Reported measurements

compound & method & value [muB per FePd3] \\
\hline
FePd3 (Pm-3m): Magnetic moment per four-atom formula of L12-ordered (Pm-3m) FePd3, the unchanged phase; the chemically disordered fcc phase (A1, Fm-3m) has 1.004 muB per average atom in the same table & experiment & 4.36 \\